CeIrAl4Si2
Band gap: 0 eV

IrV2
Band gap: 0 eV

CeIr3
Band gap: 0 eV

yttrium iridate (Y2Ir2O7)
Band gap: 0.4 eV

LiGa2Ir
Band gap: 0 eV

iridium disulfide
Band gap: 0.9 eV

EuIr2Si2
Band gap: 0 eV

Zr2Ir
Band gap: 0 eV

UIr3B2
Band gap: 0 eV

Pr3IrO7
Band gap: 0.5 eV